| compound | highest magnon energy [meV], experimental |
|---|---|
| CeSb2 (Cmce, roughly, at 2 K, by inelastic neutron scattering, on coaligned single crystals) | 5 |